The band gap is 2.05 eV for ZrV2O7, 1.75 eV for Mn2V2O7, 0.07 eV for CaV2O4, 0 eV for HfV2Ga4, 1.0 eV for VS4 and 2.62 eV for TbV2BiO8.